Laboratory data

## CdC4O6N4H4 (P21/c, 150 K)
Experimental results
unit cell: 11.09 Å³ per atom

## Sr2Mn3Sb2O2 (I4/mmm)
Experimental results
unit cell: c = 20.11 Å

## H8C4SN2O (P21/c, 298 K)
Experimental results
unit cell: 10.29 Å³ per atom

## C12H8BrFO (Cc, 150 K)
Experimental results
unit cell: 11.24 Å³ per atom

## MnFe2Pb8F24 (P21/c)
Experimental results
unit cell: 14.78 Å³ per atom

## Ho3NiGe2 (Pnma, polycrystal, 298 K)
Experimental results
unit cell: a = 11.299 Å, b = 4.153 Å, c = 11.147 Å

## NdCeI4 (C2/c)
Experimental results
unit cell: b = 14.776 Å

## Co3O4 (Fd-3m, 301 K)
Experimental results
unit cell: a = 8.082 Å, 9.43 Å³ per atom

## BaH2CSO3F (P21/c, 150 K)
Experimental results
unit cell: 12.99 Å³ per atom

## YRh5 (P6/mmm)
Experimental results
unit cell: a = 5.141 Å, c = 4.294 Å, 16.38 Å³ per atom

## NdP5O14 (P21/c, 320 K)
Experimental results
unit cell: 12.83 Å³ per atom

## C10HgMn2O10 (P-1)
Experimental results
unit cell: a = 6.325 Å